The forbidden gap in K2Cu2Sn2Se6 amounts to 1.04 eV.

The conduction band of Cu2.05Mn0.98Sn0.99Se4 lies 1.21 eV above its valence band.